Band-gap energy
- Ti5S: 0 eV
- LaOCuS: 3.1 eV
- BaAl2S4: 4.1 eV
- FeAsS: 0.78 eV
- KLaGeS4: 3.4 eV
- Na2CuSbS3: 1.8 eV